TlFeSe2 is a semiconductor with a band gap of 0.68 eV.

BaTiSe3 is a narrow-gap material. Its band gap is about 0.2 eV.